Table 4. Bandgap of some solids
Material	E_g (eV)
IrGe	0
Cu2CdGeS0.8Se3.2	1.45
Ge(SeO3)2	5.27
germanium(II) sulfide (GeS)	1.65
ZnGeGaN3	3.03
silver metagermanate	1.8
ZrGeTe4	0.5
RuGe	0.15
KH3(SeO3)2	4.88
K2HC3N3O3	4.94